SrAlGe has no band gap: it is a metal.

It takes 3.5 eV to lift an electron across the band gap of copper aluminium disulphide.